Terbium(IV) oxide is characterized by a band gap of 2.0 eV.

The band gap of terbium is 0 eV, as it is metallic.